What is the forbidden gap of CeYbS₃? It is 1.3 eV. Europium monosulfide (EuS) possesses a forbidden gap of 1.65 eV. UPS is metallic, so its forbidden gap is 0 eV. Indium monosulfide possesses a forbidden gap of around 1.9 eV.